With a band gap of about 2.1 eV, zinc silicon phosphide is a semiconductor.

The valence and conduction bands of silicon diphosphide (SiP2) are separated by around 2.0 eV.

Niobium disilicide (NbSi2) is metallic, so its band gap is 0 eV.

Ag2PbSiS4 has a band gap of 1.87 eV.

Titanium carbosilicide has a band gap of 0 eV. It is a metal.

Cu2SrSiS4 is a wide-gap material. Its band gap is around 3.04 eV.